Experimental results

By experiment, one obtains for GdH6Se2NO11 (P212121, 293 K) a unit cell of a = 6.25 Å, b = 7.09 Å, c = 20.75 Å, 11.0 Å³ per atom. Measurements on Gd2Zr2O7 (Fd-3m, powder, 295 K) yield a unit cell of a = 10.54 Å. By experiment, one obtains for Ni2.92Ge0.356Al0.724 (Pm-3m) a unit cell of a = 3.58 Å. By experiment, one obtains for MnAsRh (P-62m) a unit cell of a = 6.48 Å, c = 3.71 Å, 15.0 Å³ per atom. By experiment, one obtains for KNaV4H4O11 (C2/c, 293 K) a unit cell of 12.7 Å³ per atom. By experiment, one obtains for PbO (Pbcm) a unit cell of a = 5.88 Å, b = 5.48 Å, c = 4.74 Å, 19.1 Å³ per atom. Measurements on Li2La2Si3 (Cmcm) yield a unit cell of a = 4.5 Å, b = 18.8 Å, c = 6.9 Å. Measurements on Ba2Nb2TeO10 (Pbca) yield a unit cell of a = 7.24 Å, b = 12.43 Å, c = 9.93 Å, 14.9 Å³ per atom. By experiment, one obtains for CuAl0.5Ga0.5O2 (R-3m) a unit cell of a = 2.93 Å, c = 17.06 Å. By experiment, one obtains for C8H20Cu2I2N4S4 (P-1, 296 K) a unit cell of a = 7.43 Å, b = 8.08 Å, c = 9.61 Å. By experiment, one obtains for Sm2Zn17 (R-3m) a unit cell of a = 9.02 Å, c = 13.19 Å, 16.3 Å³ per atom. Measurements on PbCO3 (Pnma) yield a unit cell of a = 6.15 Å, b = 5.17 Å, c = 8.47 Å, 13.4 Å³ per atom. Measurements on NbBi3O7 (Fm-3m) yield a unit cell of a = 5.48 Å. By experiment, one obtains for Cr2WO6 (P42/mnm, powder, 295 K) a unit cell of a = 4.58 Å. By experiment, one obtains for Cu3P (P-3m1) a unit cell of a = 4.09 Å, c = 7.19 Å, 13.0 Å³ per atom. Measurements on La1.7Ca0.3NiO4 (I4/mmm, tetragonal K2NiF4-type, 298 K) yield a unit cell of a = 3.83 Å, c = 12.6 Å. By experiment, one obtains for C2H5O3N5 (Cc, 293 K) a unit cell of 10.0 Å³ per atom. Measurements on V2Ni(PO5)2 (P21/c) yield a unit cell of a = 6.3 Å, b = 7.23 Å, c = 7.42 Å. Measurements on Nb3Ge (Pm-3n, film) yield a unit cell of a = 5.15 Å. By experiment, one obtains for C9H5O5Re (P-1, 183 K) a unit cell of 12.2 Å³ per atom. Measurements on Tb3GaFeS7 (P63, 173 K) yield a unit cell of a = 9.64 Å, c = 6.1 Å, 20.5 Å³ per atom. By experiment, one obtains for KLuH8C4O12 (I41/a, 293 K) a unit cell of a = 11.33 Å, c = 8.91 Å, 11.0 Å³ per atom. By experiment, one obtains for Fe2SiO4 (Pnma, 296 K) a unit cell of a = 10.47 Å, b = 6.09 Å, c = 4.82 Å, 11.0 Å³ per atom. By experiment, one obtains for H2C6BrF3 (P21, 298 K) a unit cell of 13.6 Å³ per atom. Measurements on Mo3Re2C (P4132) yield a unit cell of a = 6.86 Å. Measurements on Ag3AuSe2 (I4132) yield a unit cell of a = 9.95 Å, 20.5 Å³ per atom. Measurements on CdTe (F-43m, zinc blende) yield a unit cell of a = 6.49 Å. By experiment, one obtains for Na3AgO2 (Ibam) a unit cell of a = 5.46 Å, b = 10.9 Å, c = 5.92 Å, 14.7 Å³ per atom. Measurements on BaUPO6F (P21/c, 193 K) yield a unit cell of 14.9 Å³ per atom. Measurements on C3H4O5N5 (P-1, 173 K) yield a unit cell of 10.1 Å³ per atom. Measurements on MgH16C6S6N6O6 (P-1, 298 K) yield a unit cell of 11.8 Å³ per atom. Measurements on BaZn2As2 (I4/mmm, powder) yield a unit cell of a = 4.12 Å, c = 13.58 Å.